Table 4. Band gap of some solids
Material	$E_g$ (eV)
mercury chromium selenide	0.84
thulium chromite (TmCrO₃)	3.29
CrFeO₃	1.67
dysprosium chromite (DyCrO₃)	3.28